Sc6RhTe2 is metallic, so its band gap is 0 eV.

For BiRh, the band gap is zero.

For CeRhIn5, the band gap is zero.

AsRh is a metal ($E_g$ = 0 eV).

Rh2O3 (I) is a semiconductor. Its band gap is around 1.4 eV.

For NpRh3, the band gap is zero.

The accepted value for the band gap of rhodium(III) iodide is 1.2 eV.

What is the band gap of Rh3Y7? It has none, as it is a metal.

LuRh4B4 is a metal, with no band gap.

What is the band gap of Bi3Rh? It has none, as it is a metal.